Band gap
- KSnAs: 0.65 eV
- FeAsS: 0.78 eV
- PtAs2: 0.5 eV
- As3W2: 0 eV